The energy gap of CsSnCl2.7Br0.3 is 2.71 eV. What is the energy gap of Gd2SnSe5? It is approximately 1.7 eV. Sr2SnS5 is a semiconductor with an energy gap of approximately 2.38 eV. What is the energy gap of Pd3Sn2? It has none, as it is a metal.